Ba3GeO
Bandgap: 0.58 eV

CsBa2GeS4Cl
Bandgap: 3.33 eV

Eu3Ag2Ge2Se8
Bandgap: 2.0 eV

cesium germanium triiodide (CsGeI3)
Bandgap: 1.6 eV